In the laboratory, Ir0.74Sn0.26O2 (P42/mnm, film) shows a unit cell of a = 4.547 Å, c = 3.151 Å.

According to lab measurements, Sr2ZrMnO6 (Fm-3m, polycrystal) has a unit cell of a = 7.84 Å.

According to lab measurements, BiFe0.9Cu0.1O3 (R3c, nanostructure) has a unit cell of a = 5.592 Å, c = 13.84 Å.

According to lab measurements, C5H3BrOS (P21/c, 100 K) has a unit cell of a = 4.117 Å, b = 8.493 Å, c = 17.163 Å.

According to lab measurements, C16H11N3 (P-1, 293 K) has a unit cell of 9.89 Å³ per atom.

In the laboratory, Rh0.24Ir0.76Te1.80 (P-3m1, 300 K) shows a unit cell of a = 3.96 Å, c = 5.355 Å.

In the laboratory, Na3VF6 (P21/c) shows a unit cell of 12.56 Å³ per atom.

In the laboratory, BiSI (Pnma, powder) shows a unit cell of a = 8.513 Å, b = 4.176 Å, c = 10.262 Å.

In the laboratory, BaMo2Se2O11 (Cmc21) shows a unit cell of a = 15.883 Å, b = 7.887 Å, c = 7.78 Å.

According to lab measurements, LiC5O4NH8 (P212121, 299 K) has a unit cell of a = 5.275 Å, b = 8.022 Å, c = 15.865 Å, 8.83 Å³ per atom.

In the laboratory, Fe3O4 (Fd-3m) shows a unit cell of a = 8.397 Å, 10.57 Å³ per atom.

In the laboratory, Zr2CuSb3 (P-4m2, powder) shows a unit cell of c = 8.697 Å.

According to lab measurements, LaMgRh (Pnma) has a unit cell of a = 7.601 Å, b = 4.199 Å, c = 17.026 Å, 22.64 Å³ per atom.

According to lab measurements, NaClO3 (P213, 295 K) has a unit cell of a = 6.576 Å.

In the laboratory, CoH8C4S4N6 (P-1, 293 K) shows a unit cell of 12.28 Å³ per atom.

In the laboratory, YNiAl3 (Pnma, polycrystal) shows a unit cell of c = 10.635 Å.

In the laboratory, KAg5S3 (P-62c, 183 K) shows a unit cell of a = 13.196 Å, c = 7.943 Å, 22.18 Å³ per atom.

According to lab measurements, UAu2Si2 (I4/mmm, 295 K) has a unit cell of a = 4.213 Å, c = 10.31 Å.

According to lab measurements, UNiSn (F-43m) has a unit cell of a = 6.407 Å, 21.92 Å³ per atom.

According to lab measurements, Eu2Mo3O12 (Pba2, 300 K) has a unit cell of a = 10.415 Å, b = 10.449 Å, c = 10.731 Å, 17.17 Å³ per atom.

In the laboratory, Rb2NaSc0.9859Mn0.0141F6 (Fm-3m) shows a unit cell of a = 8.607 Å.

In the laboratory, GdSi3 (I4/mmm, powder, 295 K) shows a unit cell of a = 7.232 Å, c = 10.936 Å.

According to lab measurements, LiTa3O8 (C2/c, powder) has a unit cell of a = 9.41 Å, b = 11.521 Å, c = 5.051 Å.

According to lab measurements, Na3GdBr6 (P21/c) has a unit cell of b = 7.741 Å.